Consider RbTb2CuSe4, which has an energy gap of about 1.62 eV.

What is the energy gap of TbCrO3? It is around 3.27 eV.

TbTaO4 has a 4.0 eV energy gap.

With an energy gap of about 0.33 eV, Tb4Ti(SeO)4 is a narrow-gap material.

For Mo6S8Tb, the energy gap is zero.

The energy gap in K7TaAs4 amounts to approximately 1.8 eV.